ThTeO has a wider band gap (1.45 eV) than Cd0.2945Hg0.7055Te (0.22 eV).

The band gap in CoGeTe amounts to around 0.6 eV.

Consider K2Cd3Te4, which has a band gap of around 2.26 eV.